Another example is La2CaB10O19, with a band gap of 8.3 eV.

Take the band gap of ScCuCa0.03O2 to be 3.9 eV.

CaIrSi3 is a metallic conductor, and has no band gap.

CaLa2S4 is a semiconductor with a band gap of around 2.7 eV.

The band gap of CaIr2 is 0 eV, as it is metallic.

Ca5Bi2(NH)2 is a semiconductor with a band gap of about 0.94 eV.

CaPd2Bi2 is a metallic conductor, and has no band gap.

For Cr2GaC, the band gap is zero.

PrNi2B2C is a metal (E_g = 0 eV).

What is the band gap of Nb2CCl2? It has none, as it is a metal.